Consider CuCd2InSe4, which has a bandgap of around 1.05 eV.

LaNi2Cu3 is a metal (E_g = 0 eV).

Cu3HoS3 and CuN3 have bandgaps of 1.65 and 4.17 eV, respectively.

SrCuO2's bandgap is approximately 1.42 eV.

Cu2Te is a semiconductor with a bandgap of 1.04 eV.

Cu2CdSnS4 is a semiconductor with a bandgap of around 1.38 eV.

Cu2O is characterized by a bandgap of 2.1 eV.

It takes approximately 0.92 eV to lift an electron across the bandgap of Cu4SnS4.

Cu0.8Ag0.2In5S8 is a semiconductor. Its bandgap is 1.34 eV.